Laboratory data

## LaNiO3 (R-3c, powder, rhombohedral perovskite, hexagonal setting, 300 K)
Experimental results
unit cell: a = 5.462 Å

## Na0.99CrO2 (R-3m, 300 K)
Experimental results
unit cell: a = 2.972 Å, c = 15.965 Å

## TbScO3 (Pnma, orthorhombic perovskite, Pnma setting)
Experimental results
unit cell: a = 5.73 Å, b = 7.916 Å, c = 5.464 Å

## RbSmO2 (R-3m)
Experimental results
unit cell: a = 3.595 Å, c = 19.55 Å